The band gap in Bi2Te1.6S1.4 amounts to approximately 0.2 eV. The band gap of Bi2Te2Se is around 0.3 eV. Caesium bismuth bromide (Cs3Bi2Br9) is characterized by a band gap of 2.54 eV. BiLi has a band gap of 0 eV. It is a metal. The band gap in KBiFe2O5 amounts to 1.6 eV. It takes around 0.7 eV to lift an electron across the band gap of trilithium bismuthide (Li3Bi). With a band gap of approximately 1.8 eV, BiMnVO5 is a semiconductor. Bismuth triiodide (BiI3) is a semiconductor with a band gap of 1.7 eV. GeBi4Te7 is a narrow-gap material with a band gap of 0.21 eV. What is the band gap of Mg3Sb1.4Bi0.6? It is 0.27 eV.